Sn₂P₂Se₆ (Eg = 1.73 eV) is a semiconductor.

Cu₃PS₃Se's gap is 2.06 eV.

What is the gap of Ag₆PS₅Br? It is 1.95 eV.

PrFe₄P₁₂ has no gap: it is a metal.